Li₂In₂GeSe₆
Bandgap: 2.3 eV

LiH₃(SeO₃)₂
Bandgap: 4.9 eV

Li0.6Ag0.4GaS2
Bandgap: 3.4 eV

Li₂Cd₃(SeO₃)₄
Bandgap: 4.88 eV

LiBa₂InS₄
Bandgap: 3.05 eV

LiCaAlF₆
Bandgap: 12.65 eV